Cs2KBiCl6's band gap is 3.35 eV.

C18H10Cl2O2S2's band gap is 2.08 eV.

Cs3Bi2Br6.75Cl2.25 possesses a band gap of 2.67 eV.

How wide is the band gap in Bi2YO4Cl? It's around 2.5 eV.

The accepted value for the band gap of Rb2CuCl2Br2 is 1.88 eV.

For iron oxychloride (FeOCl), the band gap is around 1.9 eV.

Potassium tetrachloropalladate's band gap is around 1.83 eV.

CsPbBr1.2Cl1.8 possesses a band gap of about 2.65 eV.

SiH0.8O0.1Cl0.1 is characterized by a band gap of approximately 2.53 eV.

Consider RbZn2BO3Cl2, which has a band gap of approximately 6.26 eV.